Table 9. Band gap of some solids
Material	$E_g$ (eV)
K3Ta3B2O12	4.0
K2SrTa2O7	3.8